Mo3Re
Bandgap: 0 eV

MoB
Bandgap: 0 eV

VMoO5
Bandgap: 1.6 eV

Mo6S3Br6
Bandgap: 1.64 eV

ZnMoO4
Bandgap: 3.22 eV

MoC0.5B0.5
Bandgap: 0 eV

MgMoO4
Bandgap: 4.97 eV

Zn2Mo3O8
Bandgap: 1.9 eV

MoAs2
Bandgap: 0 eV

MoP
Bandgap: 0 eV